What is the band gap of NaSn0.5Mn0.5S2? It is approximately 0.7 eV.

Li2CdSnSe4 exhibits a band gap of 2.2 eV.

SnSe0.87S0.1I0.03 (E_g = 0.93 eV) is a semiconductor.

The band gap is 2.36 eV in K2Sn2S5, against 2.07 eV in Na3CuSnSe4.

Cu2BaSnSe4 has a band gap of 1.72 eV.